formula & method & value [eV] \\
\hline
GaN (P63mc, film): Band-gap bowing parameter b of N-rich GaN1-xAsx, As replacing N up to x = 0.067 (uncertainty 0.9 eV); positive b means the gap lies b*x*(1-x) below the straight line from GaN to GaAs & experiment & 16.8 \\
GaSe (R3m): Energy of the acceptor level above the valence-band top (positive = into the gap) in p-GaSe doped with 0.1 to 1 at.% Mn, from the 1.82 eV conduction-band-to-acceptor emission; the lattice site of Mn is not stated & experiment & 0.3 \\
TiO2 (I41/amd, powder): Largest increase of the band gap over that of pure TiO2 in Ti1-xZrxO2 mixed oxides with x up to 0.2 (positive means Zr widens the gap) & experiment & 0.2 \\
Na (Im-3m): Formation energy of a single Na vacancy in bcc sodium (positive = energy cost to create it), from the equilibrium vacancy concentration between 60 and about 90 degC; uncertainty 0.05 eV & experiment & 0.45 \\
C (Fd-3m): Depth of the (-/0) acceptor level of dilute substitutional Ni in diamond below the conduction band minimum (positive means below), from its photoionisation threshold; uncertainty 0.03 eV & experiment & 2.49 \\
AgBr (Fm-3m): Photon energy at the maximum of the phonon-assisted luminescence of excitons bound to single iodine atoms on Br sites in dilute AgBr:I (an emission band below the host's gap, not the zero-phonon line) & experiment & 2.51 \\
Sr2CaWO6 (P21/c, powder): Indirect optical band gap of undoped room-temperature Sr2CaWO6, which the authors index as orthorhombic Pmm2 (other diffraction work assigns the room-temperature phase to P21/n); the gap itself, not a difference between phases & experiment & 3.436 \\
InSb (F-43m, 4.2 K): Energy of the resonant (localised) donor level of sulfur in InSb above the conduction-band minimum at atmospheric pressure (positive = inside the conduction band), from electron transfer into the level under pressure in a crystal with n about 5e18 cm-3 & experiment & 0.55 \\
GaSb (F-43m, (110) face): Surface-state gap on the clean cleaved (110) face of a bulk GaSb crystal, at the centre (Gamma) of the surface Brillouin zone: empty Ga dangling-bond state minus filled Sb dangling-bond state, +/-0.15 eV. It is not the fundamental gap (0.72 eV in the bulk) and not a thin-film value & experiment & 1.9 \\
GaAs (F-43m): Depth of the Ti3+/Ti2+ acceptor level below the conduction band minimum in Ti-doped GaAs (Ec minus level; positive means inside the gap) & experiment & 0.23 \\
GeO2 (P42/mnm): Thermal activation energy of electrical conduction (125-300 °C) in rutile GeO2 doped with 2.6 at.% Ga and holding 0.5 at.% unintentional Mo. Mo-containing crystals without Ga give 0.17 eV, so Ga barely changes it; the authors think a Mo impurity band is the likely origin, so it is not established as the Ga acceptor level & experiment & 0.18 \\
Fe (Im-3m, powder): Interaction (binding) energy of a pair of Re atoms in bcc Fe with 2 at.% Re (positive = repulsive), for an atomic distribution frozen in at about 700 K & experiment & 0.0461 \\